Band gap
- K0.8Ti1.73Li0.27O4: 3.79 eV
- MgSiO3: 8.8 eV
- Pb4(BO3)2SO4: 3.65 eV
- BiPO4 (P21/c): 3.85 eV
- FeOCl: 1.9 eV
- YVO4: 3.7 eV
- Y2O3: 5.6 eV
- YRuO3: 0.07 eV
- MoO3: 3.0 eV
- Ti0.77Ge0.23O2: 3.03 eV